| compound | bulk modulus [GPa], experimental |
|---|---|
| Si3N4 (Fd-3m, powder, cubic spinel (gamma)) | 308 |
| Sc3C4 (P4/mnc) | 144 |